Table 6. Bandgap of some solids
Material	$E_g$ (eV)
Nb2B5	0
niobium monoxide (NbO)	0
LiNb0.55Ta0.45O3	3.97
Pb2NbO2(SeO3)2Cl	3.67
niobium digermanide (NbGe2)	0
Nb3Pb	0